The accepted value for the band gap of RbTiPO5 is 3.35 eV.

How wide is the band gap in MnP4 (C2/c)? It's 0.28 eV.

What is the band gap of trinickel phosphide (Ni3P)? It has none, as it is a metal.

Plutonium phosphide (PuP) is a metal (Eg = 0 eV).

What is the band gap of Ni12P5? It has none, as it is a metal.

Gallium(III) phosphate (GaPO4)'s band gap is about 7.1 eV.